What is the band gap of bismuth orthotantalate? It is around 2.7 eV.

Bi₃Rh has no band gap: it is a metal.

For Ti₄MnBi₂, the band gap is zero.

SrBi₂O₆ (Eg = 1.93 eV) is a semiconductor.

Bismuth(III) iodide's band gap is approximately 1.7 eV.

The valence and conduction bands of Na₃BiO₄ are separated by 2.61 eV.